Band-gap energy
- SbSn: 0 eV
- ScNiSb: 0.38 eV
- KSnSb: 0.54 eV
- Bi1.5Sb0.5YO4Cl: 2.1 eV
- Cs3Bi0.4Sb1.6Br9: 2.47 eV
- RuSb: 0 eV